composition, source, value [Co fraction of Cu sites]
"CuGeO3 (Pmma): Smallest fraction of Cu replaced by Co at which a transition to long-range antiferromagnetic order was seen, with Néel temperatures below 6 K for fractions from this one up to 0.0547", measured, 0.0204